| Crystal | Forbidden gap (eV) |
|---|---|
| BaCu2S2 | 2.3 |
| BaCu2Ge0.3Sn0.7Se4 | 1.57 |
| Ba2ZnTeO6 | 3.52 |
| BaMn2Sb2 | 0.41 |